Table 3. Energy gap of some solids
Material	$E_g$ (eV)
Lu2Fe3Si5	0
iron disilicide (FeSi2)	0.85
Y4AlSiNO8	4.56
Si2Sb2Te5	0.62
Li2CdSiS4	3.76
BaSi2O2N2	6.6